Sr2PbO4 possesses a band gap of 1.75 eV.

The band gap of Sr(ZnSb)2 (0.27 eV) is narrower than that of Sr2ZnTeO6 (4.14 eV).

SrZnGeS4 has a band gap of 3.63 eV.

The band gap of SrGe3 is 0 eV, as it is metallic.

Sr2IrO4's band gap is about 0.62 eV.

SrSiN2 possesses a band gap of approximately 4.2 eV.

For Sr2TiO4, the band gap is approximately 3.52 eV.

Rh4Sn13Sr3 has a band gap of 0 eV. It is a metal.

The band gap of SrPtAs is 0 eV, as it is metallic.